Experimental results

compound	magnetic order (measured)
CsFeO8S2 (P-3, in a 120° helical pattern, at 1.3 K, by neutron diffraction, on a powder)	antiferromagnetic
Th(Al2Fe)4 (I4/mmm, in a double spiral, at 1.5 K, by neutron diffraction, on a powder)	antiferromagnetic
PbMnTeO6 (P312, powder, trigonal layered, ordered Mn/Te octahedra)	antiferromagnetic
B2Co2Tb (I4/mmm, of the Tb moments, by magnetic measurements, at low temperature, for Tb)	antiferromagnetic
Al2Er3 (P42/mnm, by magnetisation measurements, on a levitation-melted sample)	antiferromagnetic
GdCu4Al8 (I4/mmm, on a single crystal, at low temperature)	antiferromagnetic
TbAsO4 (I41/amd, by optical absorption spectroscopy, on a single crystal, at low temperature)	antiferromagnetic
ErNi2B2C (I4/mmm, of the Er moments, k = (11/20, 0, 0), with weak ferromagnetism, down to about 1.7 K, by resonant magnetic x-ray scattering, on a single crystal, for Er)	antiferromagnetic
CeIr2B2 (Fddd, of the Ce moments, down to 0.4 K, by susceptibility and specific heat, on a polycrystal, for Ce)	ferromagnetic
CuErIn (P-62m, by magnetic susceptibility, at low temperature)	antiferromagnetic
Nd2Zr2O7 (Fd-3m, cubic pyrochlore)	antiferromagnetic
GdSbTe (P4/nmm, tetragonal ZrSiS-type, 1.72 K)	antiferromagnetic
NdVO4 (I41/amd, of the Nd moments, in a canted G-type pattern, by neutron diffraction, for Nd)	antiferromagnetic
NiS (P63/mmc, hexagonal NiAs-type, low-temperature phase)	antiferromagnetic
CePt2In7 (I4/mmm, body-centered tetragonal, 1.8 K)	antiferromagnetic
URhGa (P-62m, at 2 K, by SQUID magnetometry, on a single crystal)	ferromagnetic
Ba2CoS3 (Pnma, by susceptibility and heat capacity, on a polycrystal, at low temperature)	antiferromagnetic
KMnF3 (Pnma, in a G-type pattern)	antiferromagnetic
GdSi (Pnma, by magnetisation measurements, on a single crystal, at low temperature)	antiferromagnetic
NdS (Fm-3m, in an fcc type II pattern, at 4.2 K, by neutron diffraction)	antiferromagnetic
Mn2SiO4 (Pnma, powder, olivine)	antiferromagnetic
ErCo2Si2 (I4/mmm, of the Er moments, in ferromagnetic layers of alternating direction, at 4.2 K, by neutron diffraction, on a powder, for Er)	antiferromagnetic
Gd3Cu4Sn4 (Immm, by magnetic susceptibility and Mössbauer spectroscopy, on a polycrystal, at low temperature)	antiferromagnetic
K2FeCu3S4 (I4/mmm, powder, tetragonal ThCr2Si2 type, 1.7 K)	antiferromagnetic